Experimental results

- Fe (Im-3m): Local magnetic moment per Mn impurity atom in bcc Fe from polarised neutrons (positive = parallel to the Fe magnetisation; Mn content and temperature not stated): value (experimental) 0.77 muB per Mn atom